LuI3's band gap is 4.2 eV. Take the band gap of Ba3Lu4O9 to be 5.64 eV. LuFeO3 is known to have a band gap of around 2.06 eV. Lu0.5Tb0.5VO4 exhibits a band gap of approximately 3.0 eV.